The band gap of Bi3Ni is 0 eV, as it is metallic.

The band gap in Bi2Se3 amounts to about 0.27 eV.

It takes 3.1 eV to lift an electron across the band gap of Bi2Mo2O9.

Mn(BiTe2)2 is a narrow-gap material. Its band gap is around 0.17 eV.